LiLu(MoO₄)₂ is a wide-gap material whose band gap is 3.58 eV.

Ir₂Lu has a band gap of 0 eV. It is a metal.

The band gap of LuGa₅Co is 0 eV, as it is metallic.

Lu0.5Er0.5VO4 is a wide-gap material whose band gap is approximately 3.68 eV.